Values from experiment

Measurements on Ta3PbS6 (P6322) yield a unit cell of a = 5.759 Å, c = 14.813 Å.

Measurements on B3Pb10I3O13 (Cc, 100 K) yield a unit cell of 19.82 Å³ per atom.

By experiment, one obtains for C2H5O2N (P31, 173 K) a unit cell of a = 7.017 Å, c = 5.489 Å, 7.80 Å³ per atom.

Measurements on Pb0.20Sn0.80Te (Fm-3m, rock salt) yield a unit cell of a = 6.343 Å.

By experiment, one obtains for CH2ClF (P21, powder, 30 K) a unit cell of a = 6.768 Å, b = 4.148 Å, c = 5.021 Å.

By experiment, one obtains for AuCuNiPt (Fm-3m) a unit cell of a = 3.81 Å.

Measurements on TiZn16 (Cmcm) yield a unit cell of a = 7.72 Å, b = 11.449 Å, c = 11.755 Å, 15.28 Å³ per atom.

Measurements on Co3Sn2S2 (R-3m, powder, rhombohedral shandite-type, hexagonal setting, 10 K) yield a unit cell of a = 5.359 Å, c = 13.115 Å.

By experiment, one obtains for HoVO3 (Pnma) a unit cell of a = 5.614 Å, b = 7.626 Å, c = 5.303 Å, 11.35 Å³ per atom.

Measurements on H6CSN4 (P21/c) yield a unit cell of 9.31 Å³ per atom.

Measurements on Bi2Fe4O9 (Pbam, powder, orthorhombic Pbam, 200 K) yield a unit cell of a = 7.975 Å, b = 8.441 Å, c = 6.004 Å.

By experiment, one obtains for Al2W (P6422) a unit cell of a = 4.742 Å, c = 6.606 Å.

By experiment, one obtains for YAl2 (Fd-3m) a unit cell of a = 7.864 Å.

Measurements on KBe2B3O7 (Pmn21, 293 K) yield a unit cell of a = 7.639 Å, b = 17.464 Å, c = 4.376 Å, 11.23 Å³ per atom.

By experiment, one obtains for Sr2Ti2Bi2OF2 (I4/mmm) a unit cell of a = 4.118 Å.

By experiment, one obtains for Ta4Te9I4O (C2/c, 298 K) a unit cell of 31.80 Å³ per atom.

Measurements on SiAs (C2/m) yield a unit cell of b = 3.668 Å, c = 9.529 Å.

Measurements on Cu0.53Fe0.54Cr2.05Se4 (Fd-3m) yield a unit cell of a = 10.379 Å.

Measurements on Rb2Te3 (Pnma) yield a unit cell of a = 16.109 Å, b = 10.591 Å, c = 4.786 Å, 40.83 Å³ per atom.

Measurements on Ta2Se3 (P21/m) yield a unit cell of a = 6.495 Å, b = 3.408 Å, c = 9.206 Å.

By experiment, one obtains for MgTeMoO6 (P21212) a unit cell of a = 5.038 Å, b = 5.269 Å, c = 8.899 Å.

By experiment, one obtains for SrMg4 (P63/mmc) a unit cell of a = 10.511 Å, c = 28.362 Å, 30.15 Å³ per atom.

Measurements on KBiS2 (R-3m) yield a unit cell of a = 4.12 Å, c = 22.09 Å.

Measurements on Ti1.6Zr3.4Sn3 (P63/mcm) yield a unit cell of a = 8.327 Å, c = 5.632 Å.

Measurements on Ta (P42/mnm, powder) yield a unit cell of a = 10.175 Å, c = 5.312 Å.

Measurements on FePH4O6 (Pbca) yield a unit cell of a = 8.722 Å, b = 9.878 Å, c = 10.119 Å, 9.08 Å³ per atom.

Measurements on ThMo2O8 (Pbca) yield a unit cell of a = 9.737 Å, b = 14.475 Å, c = 10.318 Å, 16.53 Å³ per atom.

By experiment, one obtains for LiNb0.47Ta0.53O3 (R3c, ferroelectric R3c, hexagonal setting) a unit cell of a = 5.147 Å, c = 13.834 Å.

By experiment, one obtains for EuSi2Au2 (I4/mmm) a unit cell of a = 4.352 Å, c = 10.11 Å, 19.15 Å³ per atom.

By experiment, one obtains for TaInO4 (P2/c) a unit cell of 11.98 Å³ per atom.

By experiment, one obtains for Cs2AgInCl6 (Fm-3m, powder, cubic double perovskite (elpasolite)) a unit cell of a = 10.481 Å.

By experiment, one obtains for La(IO3)3 (Cc, powder, alpha, monoclinic, 300 K) a unit cell of a = 12.57 Å, b = 7.102 Å, c = 27.69 Å.